HfS1.6Se0.4 is characterized by a band gap of 1.73 eV.

The accepted value for the band gap of Hg4BiS2Cl5 is around 2.52 eV.